By experiment, one obtains for Sr2CuTe0.1W0.9O6 (I4/m) a unit cell of a = 5.43 Å, c = 8.42 Å.

By experiment, one obtains for HoAl2 (Fd-3m, powder) a unit cell of a = 7.813 Å.

Measurements on Eu4Cl6O (P63mc) yield a unit cell of a = 9.441 Å.

Measurements on TiO2 (P42/mnm) yield a unit cell of a = 4.589 Å, c = 2.958 Å, 10.38 Å³ per atom.

Measurements on C18H12CoN2S2 (P21/c, 218 K) yield a unit cell of 10.12 Å³ per atom.

Measurements on EuPd3S4 (Pm-3n, powder, cubic NaPt3O4 type, 300 K) yield a unit cell of a = 6.679 Å.

Measurements on CsNa3P4H6O15 (P21/c) yield a unit cell of 12.61 Å³ per atom.

By experiment, one obtains for Pd2.220Au1.080Sn0.700 (Pm-3m) a unit cell of a = 3.989 Å.

Measurements on BaSi2Ni2 (Cmcm) yield a unit cell of a = 6.5 Å, b = 5.35 Å, c = 11.33 Å, 19.70 Å³ per atom.

Measurements on C2H9O8N11 (C2/c, 298 K) yield a unit cell of 9.46 Å³ per atom.

By experiment, one obtains for K3InP2 (Ibam) a unit cell of a = 7.658 Å, b = 14.489 Å.

Measurements on MnV4H18C4N4O12 (P21/c, 293 K) yield a unit cell of 9.98 Å³ per atom.